Some typical values of the bandgap are 2.17 eV for CsGaSe3, 0.95 eV for Cu3SbSe3, 2.32 eV for KGaGeSe4, 4.95 eV for NaH3(SeO3)2, 3.57 eV for lithium selenogallate (LiGaSe2), 2.03 eV for Li2MnSnSe4, 0.9 eV for Ag3AuSe2, 0.3 eV for BaFe1.79Se3, 3.34 eV for Pb2TiOF(SeO3)2Cl and 0 eV for CuSeTe.